The band gap is 10.86 eV for KCaF3, 3.0 eV for K2ZnTe2, 2.02 eV for K4Hf3Se14 and 2.4 eV for KAgTeS3.